Manganese monoboride (MnB) is a metal ($E_g$ = 0 eV). What is the energy gap of Bi4B2O9? It is about 3.02 eV. The energy gap of Zn4B6O13 is approximately 5.8 eV. Consider Ba2Cd(BO2)6, which has an energy gap of 4.59 eV.